Reported measurements

composition & method & value [Te atoms per formula unit] \\
\hline
NbSe2 (P63/mmc): Te content x in NbSe2-xTex (Te replacing Se, not Nb) below which crystals were found to keep the 2H stacking of NbSe2, with the layer spacing growing as Te is added; alternating 1T/1H layers form at x = 0.64 to 0.89 & experiment & 0.5 \\
TaSe2 (P-3m1): Te content x in 1T-TaSe2-xTex above which the charge-density-wave transition of 1T-TaSe2 is no longer seen in resistivity (x = 0.5 is 25% of the Se replaced); the transition temperature falls gradually as Te is added & experiment & 0.5 \\
TaTe2 (C2/m, powder): Lowest Te content x in TaSe2-xTex at which the monoclinic distorted-1T structure of TaTe2 is found as a single phase (Se replacing up to 10% of the Te); with more Se a mixture of phases forms, until the undistorted trigonal 1T phase at x = 1.3 & experiment & 1.8 \\